Na₂ZnSnS₄ has a 3.1 eV energy gap. For SmMo₆Se₈, the energy gap is zero. The accepted value for the energy gap of samarium(III) telluride (Sm₂Te₃) is about 0.7 eV. Take the energy gap of SmZnAsO to be 1.9 eV.